La3In is a metallic conductor, and has no band gap.

The band gap of Ba3Sc1.5In0.5O5Cu2S2 is around 2.8 eV.

The accepted value for the band gap of Na2In2GeS6 is about 3.17 eV.

In3As1.989P1.011 is a semiconductor whose band gap is around 0.7 eV.

InSbSe3 is a semiconductor whose band gap is 1.1 eV.

CuIn2Se3.5 is a semiconductor with a band gap of about 1.22 eV.